Table 8. Gap of some solids
Material	Eg (eV)
ZrN	0
C₂₈H₂₀F₄N₆	0.81
Cd₂NF	2.48
C₁₆H₂₂Br₆F₂N₂Sn	2.58